With a band gap of about 2.26 eV, GaP is a semiconductor.

Ga0.6In0.4As ($E_g$ = 0.9 eV) is a semiconductor.

For AgGaSiSe₄, $E_g$ = 2.63 eV.

The conduction band of CuGa0.3Al0.7O2 lies approximately 2.1 eV above its valence band.

The valence and conduction bands of Fe₂B₂O₅ are separated by 3.6 eV.

$E_g$(BaFe₂S₃) = 0.16 eV.